HoCrO₃
Band gap: 3.29 eV

SnSe0.67S0.3I0.03
Band gap: 0.97 eV

I
Band gap: 1.3 eV

CsMgI₃
Band gap: 4.8 eV

RhI₃
Band gap: 1.2 eV

Pb0.1Cd0.9I2
Band gap: 2.96 eV